Ag6Ge10P12 possesses a bandgap of 0.76 eV.

The bandgap in NbAgSe2O7 amounts to approximately 3.12 eV.

Take the bandgap of Ag2BaSnSe4 to be about 1.42 eV.

Al2Ag2Bi2S3Cl8 exhibits a bandgap of 2.2 eV.

AgCrO2 (E_g = 1.68 eV) is a semiconductor.

How wide is the bandgap in AgSb0.3Bi2.7S5? It's approximately 0.6 eV.